Experimental results

compound, source, elastic constant C23 [GPa]
"U (Cmcm, 300 K)", measured, 108
SnSe (Pnma), measured, 27
"Mn2SiO4 (Pnma, 295 K)", measured, 92